Al2CuO4 (Fd-3m, powder): Spin-glass transition temperature (zero-frequency limit of the ac susceptibility peak) of CuAl2O4 with no Al replaced by Ga (x = 0) by measurement -> value 1.82 K
RbMnBr3 (P63/mmc, powder): Néel temperature, below which the Mn spins order antiferromagnetically: they alternate in sign from one Mn plane to the next along c and lie in the basal plane, where they form a spiral with a turn angle of about 130 degrees by measurement -> value 8.8 K
Fe2GeO4 (Fd-3m, powder): Curie-Weiss temperature of paramagnetic Fe2GeO4, fitted between 150 and 400 K (negative means net antiferromagnetic coupling between Fe spins) by measurement -> value -19.6 K
KTaO3 (Pm-3m, film, 18 nm): Temperature below which polar (ferroelectric, point group 4mm) order appears in a KTaO3 (001) film under 0.9% compressive biaxial in-plane strain; unstrained KTaO3 does not order by measurement -> value 360 K